What is the band gap of NaSc(SeO3)2? It is 5.5 eV. With a band gap of about 1.6 eV, Ga2.5As1.5Se1.5 is a semiconductor. Sr2ScO3CuSe is a semiconductor. Its band gap is around 2.95 eV. SnS1.7Se0.3 has a 1.87 eV band gap.